Ag2Mo3Te3O16 is known to have a gap of 2.85 eV. The conduction band of ZnTiO3 lies about 3.1 eV above its valence band. Ba2DySbO6 is a wide-gap material whose gap is 4.52 eV. The gap of Sn(IO3)4 is about 3.96 eV. The gap of C24H66N6O3Bi3I17 (1.59 eV) is narrower than that of Cu2O (2.1 eV).